Cu3GdS3's band gap is around 1.62 eV.

Consider CdAl2S4, which has a band gap of about 4.2 eV.

Cu2GeS0.6Se2.4 has a 1.07 eV band gap.

TaS3 exhibits a band gap of 0.14 eV.

The valence and conduction bands of Na2Zn2S3 are separated by 3.6 eV.

Y4Si3S12's band gap is around 2.5 eV.